| Crystal | E_g (eV) |
|---|---|
| Y3Si5N9O | 4.0 |
| Mn0.47Zn0.53SiN2 | 3.8 |
| UIrSi3 | 0 |
| EuCu2SiS4 | 2.36 |